LiFeP2O7's band gap is 2.58 eV.

The band gap in DyV2BiO8 amounts to 2.66 eV.

Sc(IO3)3 has a 4.52 eV band gap.

E_g(Bi2BrIO2) = 1.86 eV.

It takes 3.6 eV to lift an electron across the band gap of Fe2B2O5.

With a band gap of around 3.79 eV, HoVO4 is a wide-gap material.